Some typical values of the energy gap are 0 eV for Co2CrAl and 3.5 eV for CsZr0.5W1.5O6.